Laboratory data

- Co2MnSn0.25Sb0.75 (Fm-3m): unit cell (experimental) a = 5.96 Å
- LaPt2Si2 (P4/nmm, CaBe2Ge2-type tetragonal): unit cell (experimental) a = 4.28 Å, c = 9.83 Å
- NdB4 (P4/mbm): unit cell (experimental) a = 7.22 Å, c = 4.1 Å
- Ca4SmB3O10 (Cm): unit cell (experimental) 12.7 Å³ per atom
- KFe1.932Co0.068As2 (I4/mmm): unit cell (experimental) c = 13.87 Å
- SrMgSn (Pnma): unit cell (experimental) a = 8.18 Å, b = 4.92 Å, c = 8.75 Å, 29.3 Å³ per atom
- Pb2ClOF (Cmme): unit cell (experimental) a = 5.73 Å, b = 12.54 Å, c = 5.75 Å, 20.7 Å³ per atom
- YbMn6Ge6 (P6/mmm): unit cell (experimental) a = 5.21 Å, c = 8.13 Å
- LuAu3Al7 (R-3c, 295 K): unit cell (experimental) c = 20.91 Å
- Y2Mn2O7 (Fd-3m, powder, pyrochlore, 300 K): unit cell (experimental) a = 9.9 Å
- SnP2H14C4O6 (P21/c, 150 K): unit cell (experimental) 10.2 Å³ per atom
- Al3Sc0.93Ta0.07 (Pm-3m): unit cell (experimental) a = 4.1 Å
- Li4GeO4 (Cmcm, polycrystal): unit cell (experimental) b = 7.37 Å
- NpP2H2CO8 (Pna21, 193 K): unit cell (experimental) a = 8.84 Å, b = 9.64 Å, c = 8.66 Å, 13.2 Å³ per atom
- Ca3Co2O6 (R-3c, powder, rhombohedral, hexagonal setting, 35 K): unit cell (experimental) a = 9.07 Å, c = 10.38 Å
- VNbMoTaW (Im-3m): unit cell (experimental) a = 3.19 Å